Q: What optical gap has been measured for ZnAgPS4 (Pna21, at an unstated temperature)?
A: 2.76 eV.

Task: give the experimental result for Bi2Se3 (R-3m, infrared transmission and reflection on cleaved flakes).
Answer: optical gap 0.3 eV

Q: What optical gap has been measured for NdScO3 (Pnma, extrapolated as a direct edge, at an unstated temperature, by spectroscopic ellipsometry, on a film)?
A: 5.52 eV.

Task: give the experimental result for V2O5 (Pmmn, film, alpha, orthorhombic, optical measurement).
Answer: optical gap 2.33 eV

Q: What optical gap has been measured for In1.96W0.04O3 (Ia-3, film, UV-visible transmission)?
A: 3.78 eV.

Q: What optical gap has been measured for LuFeO3 (Pnma, taking the gap as direct, at an unstated temperature, from a Tauc plot of absorbance, on a powder)?
A: 2.06 eV.

Task: give the experimental result for WSe2 (P63/mmc, monolayer, photoluminescence, 300 K).
Answer: optical gap 1.66 eV

Task: give the experimental result for SiO2 (P3121, onset of low-loss EELS in a TEM).
Answer: optical gap 9.65 eV